Sr₂ScO₃CuSe ($E_g$ = 2.95 eV) is a semiconductor. Na₂CaV₄O₁₂'s energy gap is 2.92 eV. The energy gap is 4.4 eV in CsNdTa₂O₇, against 1.82 eV in TiSnO₃. Another example is Zn₃V₂TeO₁₀, with an energy gap of 2.96 eV. The energy gap of copper(II) tantalate is around 2.4 eV. For K₃Ta₃Si₂O₁₃, $E_g$ = 4.1 eV. The energy gap of HoFe0.5Cr0.5O3 is 1.94 eV. For thulium(III) oxide, $E_g$ = 5.4 eV. CsHf0.5W1.5O6 is known to have an energy gap of 3.5 eV.